Bandgap
- TiBe₂: 0 eV
- CaTl₃: 0 eV
- Tl₂Hg₃Te₄: 0.9 eV
- Tl₂GeSe₃: 1.7 eV